Hg3Te2Br2
Forbidden gap: 2.7 eV

Cs2Hg6S7
Forbidden gap: 1.63 eV

Hg5Tl7
Forbidden gap: 0 eV

AgHgPS4
Forbidden gap: 2.63 eV

Hg2Nb2O7
Forbidden gap: 1.8 eV

Hg3S2I2
Forbidden gap: 2.25 eV

HgEuGeSe4
Forbidden gap: 1.97 eV

MnHg
Forbidden gap: 0 eV

Tl2Hg3S4
Forbidden gap: 2.05 eV

PbHg3Ti4O12
Forbidden gap: 2.12 eV